| composition | unit cell, lab-measured |
|---|---|
| Mn0.75Fe0.25NiGe (P63/mmc, 300 K) | a = 4.072 Å, c = 5.297 Å |
| Ba2PbO4 (I4/mmm) | a = 4.305 Å, c = 13.273 Å |
| BaTi0.8Fe0.2O3 (P4mm, tetragonal perovskite) | a = 4.007 Å, c = 4.03 Å |
| In2HgSe4 (I-4) | a = 5.764 Å, c = 11.8 Å |
| LiLa4AuO8 (Cmmm) | a = 5.762 Å, b = 12.466 Å, c = 5.768 Å, 14.80 Å³ per atom |
| Cs2NaNdCl6 (Fm-3m, powder) | a = 10.889 Å |
| KLaTi2O6 (Pm-3m) | a = 3.908 Å |
| Yb4Ru7Sb6 (Im-3m) | a = 8.641 Å |